TaMnP (Pnma, 293 K) | measured | unit cell a = 6.132 Å, b = 3.557 Å, c = 7.167 Å
KCa10V7O28 (R3c, 298 K) | measured | unit cell a = 10.857 Å, c = 37.87 Å, 14.01 Å³ per atom
Fe3Pt (Pm-3m) | measured | unit cell a = 3.73 Å, 12.97 Å³ per atom
Cu5Sn2Te7 (C2) | measured | unit cell a = 13.549 Å, b = 6.052 Å, c = 9.568 Å
Fe0.96Os0.04Si (P213, doped, cubic B20, 300 K) | measured | unit cell a = 4.5 Å
Cr3B4 (Immm, powder) | measured | unit cell a = 2.949 Å, b = 2.992 Å
Hf3B2Ir5 (P4/mbm) | measured | unit cell a = 9.261 Å, c = 3.323 Å, 14.25 Å³ per atom
LiZnPS4 (I-4) | measured | unit cell a = 5.738 Å, c = 8.914 Å, 20.96 Å³ per atom
K3Pr(VO4)2 (P21/m, 299 K) | measured | unit cell a = 7.566 Å, b = 5.913 Å, c = 9.944 Å
Y2MgCu2 (P4/mbm) | measured | unit cell a = 7.627 Å, c = 3.741 Å
N2H12NiC6O6 (P21, 293 K) | measured | unit cell 8.67 Å³ per atom
Bi4Te3 (R-3m, powder) | measured | unit cell a = 4.447 Å
ZnSc2S2.8Se1.2 (Fd-3m) | measured | unit cell a = 10.572 Å
Rb2Cr3O10 (Pbca) | measured | unit cell a = 9.36 Å, b = 19.04 Å, c = 11.52 Å, 17.11 Å³ per atom
Ti5.024Si2.52Al0.456 (P63/mcm) | measured | unit cell a = 7.479 Å, c = 5.172 Å
Ho0.7Dy0.3B2 (P6/mmm) | measured | unit cell a = 3.285 Å, c = 3.827 Å